LaVO3
Forbidden gap: 1.1 eV

LaZnPO
Forbidden gap: 1.5 eV

LaTaO2N
Forbidden gap: 1.9 eV

LaNi5
Forbidden gap: 0 eV

La4FeSb2S10
Forbidden gap: 1.0 eV

LaTaON2
Forbidden gap: 2.0 eV

LaFe2As2
Forbidden gap: 0 eV

La3Se4
Forbidden gap: 0 eV

La4Sb3
Forbidden gap: 0 eV

LaSbSe2O
Forbidden gap: 1.0 eV